Energy gap
- Pb0.8Sn0.2S: 1.22 eV
- Ba₂SnS₅: 2.38 eV